| Compound | Forbidden gap (eV) |
|---|---|
| Cs2PtBr6 | 1.88 |
| YPtSb | 0.16 |
| Pt5Th | 0 |
| SrPtAs | 0 |